The band gap is 3.35 eV for Cd2Ta2O7, 1.6 eV for CdCr2S4, 0.75 eV for CeCd3P3 and 4.5 eV for CdBr2.